Q: What refractive index has been measured for Te (P3221, at 4000 nm, along c)?
A: 6.3.

Task: give the experimental result for N2H8GeF6 (P-3m1, powder, at 589 nm, along c).
Answer: refractive index 1.4

Q: What refractive index has been measured for NaMnF3 (Pnma, powder, at 589 nm)?
A: 1.4.

Task: give the experimental result for Mg3N2 (Ia-3, film, at 886 nm).
Answer: refractive index 2.3

Q: What refractive index has been measured for Tl3AsS4 (Pnma, at 10600 nm, least principal value)?
A: 2.5.

Task: give the experimental result for Na2Ca2(CO3)3 (Amm2, at 589 nm, middle principal value, 298 K).
Answer: refractive index 1.6

Task: give the experimental result for Mg2SiO4 (Pnma, at 589 nm, greatest principal value).
Answer: refractive index 1.7

Task: give the experimental result for AgGaSe2 (I-42d, at 1045 nm, along c).
Answer: refractive index 2.7